Reported measurements

composition	shear modulus (measured) [GPa]
Cr (Im-3m)	115
Tm2O3 (Ia-3, on a polycrystal)	69